Experimental results

Co3Mo (P63/mmc, polycrystal, 1073 K): Solubility limit of Fe in Co3Mo at 800 °C, as a percentage of all atoms, in equilibrium with the mu phase (Co,Fe)7Mo6 and bcc Fe-Co (saturated phase: 2.64 Fe, 75.37 Co, 21.99 Mo at.%) by measurement -> value 2.64 at.% Fe
Mn5Al8 (R3m): Solubility limit of Fe in the low-temperature rhombohedral gamma2 phase of Mn5Al8: the greatest Fe content it dissolves, in percent of all atoms, over phase equilibria studied between 650 and 1070 degC by measurement -> value 31 at.% Fe